Consider Cu1.97Zn0.98Ge0.09Si0.93Se4, which has a forbidden gap of 2.04 eV. FeGeU has a forbidden gap of 0 eV. It is a metal. It takes approximately 1.0 eV to lift an electron across the forbidden gap of barium digermanide. Cu2CdGeS2.4Se1.6 possesses a forbidden gap of 1.75 eV.